For CsDyZnS3, $E_g$ = 3.84 eV.

DyOBr's energy gap is 5.41 eV.

For DyOCl, the energy gap is approximately 5.72 eV.

The valence and conduction bands of Dy4Ti(SeO)4 are separated by around 0.31 eV.

Ti0.96Cu0.04O2 possesses an energy gap of 3.06 eV.

For SrTmCuS3, the energy gap is approximately 2.57 eV.